Bandgap
- Cu4SnS4: 0.92 eV
- Ni3Sn: 0 eV
- SnB2O3F2: 5.1 eV
- lead tin fluoride (PbSnF4): 3.5 eV